| Compound | Eg (eV) |
|---|---|
| YPO₄ | 8.1 |
| SbO₂ | 3.26 |
| Ti0.9688V0.0312O2 | 3.22 |
| LaGdCuO₄ | 1.8 |